Table 6. Band gap of some solids
Material	E_g (eV)
Pb4(BO3)2SO4	3.65
strontium plumbate	1.76